Band gap
- lithium fluoride: 13.7 eV
- Ba2SnSe3F2: 2.49 eV
- Ba2SnS3F2: 3.21 eV
- barium copper sulfur fluoride: 3.2 eV
- gadolinium fluorosulfide: 2.53 eV
- TlFeTe2: 0.42 eV
- YbFe4Sb12: 0 eV
- CrFeO3: 1.67 eV
- CaCsFe4As4: 0 eV
- FePS: 0.25 eV